Gap
- IrTi: 0 eV
- Ti3Al: 0 eV
- Ti2GeC: 0 eV
- CdTiO3: 2.8 eV
- Ti2Co: 0 eV
- Bi6Fe2Ti3O18: 2.5 eV